Gold (Au) is metallic, so its band gap is 0 eV. With a band gap of 0.6 eV, gold monoselenide (AuSe) is a semiconductor. For Nb₃Au, the band gap is zero. LaAl₃Au has a band gap of 0 eV. It is a metal. What is the band gap of Ti₃Au? It has none, as it is a metal. Consider La₃Sb₄Au₃, which has a band gap of 0.15 eV. Tl₂Au₄S₃ exhibits a band gap of 1.63 eV. Au₅Sn has a band gap of 0 eV. It is a metal. BaAu₂S₂ is a semiconductor. Its band gap is approximately 2.49 eV. Cs₂Au₂Br₆ possesses a band gap of around 1.6 eV.